How wide is the band gap in SrEr₂S₄? It's 3.54 eV. The accepted value for the band gap of Sr₂CoGe₂S₆O is approximately 2.77 eV. SrHgSnS₄'s band gap is approximately 2.72 eV. For SrSi₆N₈, $E_g$ = 3.6 eV. Cu₂SrGeS₄ exhibits a band gap of about 2.8 eV. What is the band gap of Sr₃Ge₂O₄Se₃? It is around 2.96 eV.